Bi2Ir is a metal (Eg = 0 eV). CoBi3 is a metallic conductor, and has no forbidden gap.